LaFS0.51Se0.49 is a semiconductor. Its band gap is 2.35 eV. La₂Te₃ is known to have a band gap of 1.4 eV. What is the band gap of GeIrLa? It has none, as it is a metal. E_g(La3Ga5.5Nb0.5O14) = 3.95 eV. LaSi is metallic, so its band gap is 0 eV. La₅Si₃ is metallic, so its band gap is 0 eV.